LaRhIn₅ is metallic, so its forbidden gap is 0 eV. Ga1.04In0.96P2 is known to have a forbidden gap of around 1.9 eV. It takes approximately 3.6 eV to lift an electron across the forbidden gap of strontium indium oxide. For Ba₂In₂Si₃O₁₀S, E_g = 4.64 eV. Take the forbidden gap of tetraindium triselenide to be approximately 0.65 eV. AuIn₅Te₈ exhibits a forbidden gap of 0.77 eV. How wide is the forbidden gap in Ga1.2In0.8O3? It's around 3.82 eV. Zn₃GaInS₆ is a wide-gap material. Its forbidden gap is about 3.26 eV. With a forbidden gap of about 0.58 eV, Ga0.878In0.122As0.113Sb0.887 is a semiconductor. Indium(III) antimonide has a 0.17 eV forbidden gap.